RbPbPSe4 is a semiconductor with a forbidden gap of 2.07 eV. BP is characterized by a forbidden gap of around 2.0 eV. Another example is GaP, with a forbidden gap of about 2.26 eV. What is the forbidden gap of NaMnPO4? It is about 5.18 eV.